CoNb₃S₆ is a metallic conductor, and has no band gap. The valence and conduction bands of europium sulfide (EuS) are separated by approximately 1.65 eV. Thulium sesquisulfide has a 2.43 eV band gap. Take the band gap of sulfur (S) to be 2.6 eV. For LaS0.513Se0.487F, the band gap is around 2.35 eV. Cu₃AsS₄ (E_g = 1.24 eV) is a semiconductor.